The valence and conduction bands of rhodium(III) iodide (RhI₃) are separated by 1.2 eV.

The conduction band of cesium triiodide lies 1.79 eV above its valence band.

For SnI₂(O₃F)₂, the band gap is 4.08 eV.

Take the band gap of Cs₃Bi₂I₆Cl₃ to be 2.07 eV.

It takes 3.38 eV to lift an electron across the band gap of Cs₄PbI₆.

For cobalt(II) iodate (Co(IO₃)₂), the band gap is around 3.7 eV.